For Lu0.5Er0.5VO4, Eg = 3.68 eV. The conduction band of LiMgP0.83V0.17O4 lies 3.9 eV above its valence band. For Pb5(VO4)3Cl, Eg = 2.99 eV. Al10V is a metal, with no band gap. Trivanadium pentoxide possesses a band gap of around 0.62 eV. Lithium metavanadate possesses a band gap of 3.1 eV.